The gap of CsCuCe₂S₆ is approximately 2.0 eV. EuS is a semiconductor with a gap of about 1.65 eV.